| composition | unit cell, lab-measured |
|---|---|
| Nb0.414Mo0.588Co1.998 (Fd-3m) | a = 6.68 Å |
| Ti5.008Si2.352Al0.64 (P63/mcm) | a = 7.51 Å, c = 5.18 Å |
| Ce3Si8Ni2 (Cmmm) | a = 4.08 Å, b = 25.96 Å, c = 4.18 Å, 17.0 Å³ per atom |
| H8C5N2 (P21/c, 200 K) | 9.1 Å³ per atom |
| CeSi (Pnma) | a = 8.3 Å, b = 3.96 Å, c = 5.95 Å, 24.4 Å³ per atom |
| Co19Cr19Cu9Fe19Ni34 (Fm-3m, fcc solid solution) | a = 3.58 Å |
| Ga3PO7 (R3m, 293 K) | a = 7.88 Å, c = 6.73 Å, 11.0 Å³ per atom |
| EuGa2Te4 (Imma, 295 K) | c = 6.72 Å |